Laboratory data

[experimental] BaTiO3 (P4mm, for ¹³⁷Ba, at room temperature, for Ba): quadrupole coupling = 2.8 MHz